Na3BiO4 has a bandgap of approximately 2.61 eV.

Na6Cd7S10 possesses a bandgap of about 2.62 eV.